Cu2HgSnSe4 possesses a band gap of 0.17 eV. How wide is the band gap in LaS0.254Se0.746F? It's approximately 2.28 eV.